The valence and conduction bands of K3Li2Nb5O15 are separated by approximately 3.2 eV. The accepted value for the bandgap of LiGa0.55In0.45Te2 is approximately 1.84 eV.